Band gap
- CsEuAsS3: 2.0 eV
- InAs0.81P0.19: 0.56 eV
- LaIrAs: 0 eV
- KHgAs: 0.14 eV
- NdCoAsO: 0 eV
- YZnAsO: 1.9 eV